Measured properties

- MgSiO3 (Pbca, 298.15 K): standard entropy (experimental) 66 J/(mol K)
- Tl(CuTe)2 (I4/mmm, 298 K): standard entropy (experimental) 237 J/(mol K)